For ZnCN₂, Eg = 4.32 eV.

How wide is the band gap in BaNbO₂N? It's approximately 1.7 eV.

Sn₃N₄ possesses a band gap of 1.55 eV.

How wide is the band gap in TaON (P21/c)? It's 2.4 eV.

Take the band gap of LuN to be about 1.6 eV.

SrSiN₂ has a 4.2 eV band gap.

The band gap of AgCNO is approximately 4.0 eV.

With a band gap of 6.8 eV, NH₄H₂PO₄ is an insulator.

The accepted value for the band gap of Ta0.5Hf0.5N0.5O1.5 is about 2.27 eV.

Mo₂N has a band gap of 0 eV. It is a metal.